What is the band gap of KBiP2S6? It is 2.3 eV. Another example is silver bismuth diselenide, with a band gap of approximately 0.6 eV. The band gap is 2.7 eV in Bi0.5Y0.5VO4, against 0.6 eV in AgBi3S5.